| Compound | E_g (eV) |
|---|---|
| KH3(SeO3)2 | 4.88 |
| Cs2Mo12Se14 | 0 |
| Tl4SiSe4 | 1.7 |
| Ba2Cr4GeSe10 | 0.64 |
| CuSbPbS1.5Se1.5 | 1.06 |
| GaS0.37Se0.63 | 2.24 |